## Mo (Im-3m)
Measured results
mean surface energy: 3 J/m²